ZnO (Fm-3m, film): Linear coefficient A1 in the long-wavelength refractive index of rocksalt MgxZn1-xO, n = 2.146 + A1 x + 0.083 x^2, fitted for Mg fractions x = 0.68 to 1 (uncertainty 0.01). Negative means the index falls as Mg replaces Zn | measured | value -0.508 per unit Mg fraction x